Be0.6Zn0.4O
Bandgap: 5.01 eV

UBe13
Bandgap: 0 eV

Be5Os
Bandgap: 0 eV

ReBe22
Bandgap: 0 eV

Be22Tc
Bandgap: 0 eV

Nb3Be2
Bandgap: 0 eV

BeS
Bandgap: 5.5 eV

Be
Bandgap: 0 eV

MoBe12
Bandgap: 0 eV

FeBe2
Bandgap: 0 eV